Ag1.5Cu1.5PS4 is characterized by an energy gap of approximately 2.37 eV. B2S3 possesses an energy gap of around 3.7 eV.